With a forbidden gap of around 1.51 eV, K₂Hg₆S₇ is a semiconductor. The conduction band of Li₂TeS₃ lies 1.95 eV above its valence band. In₆S₇ and BS have forbidden gaps of 0.64 and 3.1 eV, respectively. Consider InGaS₃, which has a forbidden gap of 2.73 eV. Cu0.665Ga0.635Ge0.36S2 has a forbidden gap of approximately 2.28 eV. What is the forbidden gap of Hf₃SeS₅? It is 1.73 eV. Another example is NaSbS₂, with a forbidden gap of approximately 1.73 eV. It takes 2.38 eV to lift an electron across the forbidden gap of MgDy₂S₄. Take the forbidden gap of Ag₆PS₅Cl to be 2.01 eV.